SrSiN₂
Forbidden gap: 4.2 eV

Na₂Ga₂SiS₆
Forbidden gap: 3.93 eV